Measured properties

Cs1.9Sn1.025I6 (Fm-3m, subtracted, 300 K) | experimental | thermal conductivity 0.27 W/(m K)
TlBiSe2 (R-3m, subtracted, 300 K) | experimental | thermal conductivity 1.1 W/(m K)
NdAlO3 (R-3c, 295 K) | experimental | thermal conductivity 7.5 W/(m K)
PbS (Fm-3m, polycrystal, subtracted, 295 K) | experimental | thermal conductivity 2.24 W/(m K)
BaSrCaF6 (Fm-3m, 300 K) | experimental | thermal conductivity 1.57 W/(m K)
Y3Fe5O12 (Ia-3d, 298 K) | experimental | thermal conductivity 6.63 W/(m K)
Zn4B6O13 (I-43m, 298 K) | experimental | thermal conductivity 30 W/(m K)
In0.53Ga0.47As (F-43m, 300 K) | experimental | thermal conductivity 5 W/(m K)
SiO2 (P3121, along c, 295 K) | experimental | thermal conductivity 10.8 W/(m K)
CuAgS (Cmc21, 300 K) | experimental | thermal conductivity 0.5 W/(m K)
SrZnSb2 (Pnma, polycrystal, subtracted, 295 K) | experimental | thermal conductivity 1.2 W/(m K)
SiO2 (P3221, powder, 295 K) | experimental | thermal conductivity 7.15 W/(m K)
Al2SiO5 (Pnnm, polycrystal, 303 K) | experimental | thermal conductivity 6.57 W/(m K)
Ca3(CoO3)2 (R-3c, 295 K) | experimental | thermal conductivity 1.7 W/(m K)
BaBiO3 (C2/m, 295 K) | experimental | thermal conductivity 1.6 W/(m K)
CsSnBr3 (Pm-3m, 295 K) | experimental | thermal conductivity 0.6 W/(m K)